Sr2Sb2Se3O2 is known to have a band gap of around 1.72 eV. What is the band gap of lanthanum chromium triantimonide? It has none, as it is a metal. For K3Sb (α), the band gap is around 1.1 eV. The band gap of Bi1.1Sb0.9Te2S (0.36 eV) is narrower than that of Al0.4Ga0.6Sb (1.16 eV). Cobalt diantimonide (CoSb2) has a band gap of 0.17 eV.